[experimental] SrFeO3 (Pm-3m): Co fraction x in SrFe1-xCoxO3 up to which the ground state stays helimagnetic; more Co gives a cluster glass, then a ferromagnet from x = 0.2: value = 0.05 Co fraction x on the Fe site